The band gap of UNi2In is 0 eV, as it is metallic.

In0.14Ga0.86Sb ($E_g$ = 0.55 eV) is a semiconductor.

Take the band gap of Sr2TaInO6 to be 3.84 eV.

What is the band gap of CaAuIn2? It has none, as it is a metal.

Consider Ba3Sc0.5In1.5O5Cu2S2, which has a band gap of 2.09 eV.

The valence and conduction bands of In0.4Ga1.6HgSe4 are separated by approximately 1.99 eV.

Consider CsCdInTe3, which has a band gap of approximately 1.78 eV.

Cs2InP2S7 ($E_g$ = 3.24 eV) is a wide-gap material.

For Zn2In2O5, $E_g$ = 2.9 eV.

Another example is AgIn5S8, with a band gap of 1.8 eV.